TaS3 and Cu2Sn0.5Si0.5S3 have band gaps of 0.14 and 1.4 eV, respectively. BeS's band gap is 5.5 eV. For Co3In2S2, the band gap is zero. The band gap of SrZnSnS4 is approximately 2.83 eV. Cu2CdSnS4's band gap is about 1.38 eV. The valence and conduction bands of La4FeSb2S10 are separated by 1.0 eV. LiCu3TiS4 is a semiconductor whose band gap is 2.23 eV. $E_g$(C18H14N2O2S2) = 2.46 eV. Bi2Te1.5S1.5 has a 0.2 eV band gap.